Ag₂BaSiSe₄ is a semiconductor. Its band gap is approximately 1.83 eV.

How wide is the band gap in BaCu₃GaS₄? It's 2.2 eV.

The valence and conduction bands of BaCd₂P₂ are separated by 1.46 eV.

Ba₂In₂O₅ ($E_g$ = 2.94 eV) is a semiconductor.

Ag₂BaGeS₄'s band gap is around 2.12 eV.

It takes 1.88 eV to lift an electron across the band gap of BaZnSnSe₄.

BaSi₂O₂N₂ is an insulator with a band gap of around 6.6 eV.

It takes 2.62 eV to lift an electron across the band gap of Cu₂BaSiSe₄.

Take the band gap of BaSrInO₃F to be about 4.08 eV.

How wide is the band gap in Ba1.25Sr0.75ZnWO6? It's about 3.34 eV.